Laboratory data

Experiments find that PtSe2 (P-3m1, monolayer, layered 1T, scanning tunneling spectroscopy) has a band gap of 1.8 eV. Experiments find that GaN (P63mc, film, photoluminescence, 10 K) has a band gap of 3.5 eV. Experiments find that Mn2V2O7 (C2/m, powder, beta, monoclinic thortveitite-like, UV-vis diffuse reflectance) has a band gap of 1.8 eV. Experiment gives Nd2O3 (P-3m1, optical spectra (Kimura et al. 2000)) a band gap of 4.8 eV. Experiment gives Ti0.99Sn0.01O2 (I41/amd, diffuse reflectance) a band gap of 3.3 eV. Experiment gives Pb3.0SBr2.6I1.5 (P21/m, monoclinic Pb3SBrI3 type, diffuse reflectance) a band gap of 2.3 eV. Experiments find that Cu6Si6O24H12 (R-3, powder, rhombohedral dioptase, hexahydrate, UV-VIS reflectance, 300 K) has a band gap of 3.8 eV. Experiment gives BiS2 (C2/m, powder, monoclinic high-pressure phase, UV-Vis-NIR spectroscopy) a band gap of 1.1 eV. Experiments find that SmInO3 (Pnma, ceramic, orthorhombic perovskite, diffuse reflectance spectroscopy) has a band gap of 4.1 eV. Experiments find that SrCd2P2 (P-3m1, a direct gap, at 298 K, by photoluminescence, on a powder) has a band gap of 1.3 eV. Experiment gives Ga0.878In0.122As0.113Sb0.887 (F-43m, infrared transmission) a band gap of 0.6 eV. Experiment gives Ho3GaS6 (Cmc21, powder, optical absorption edge) a band gap of 3.0 eV.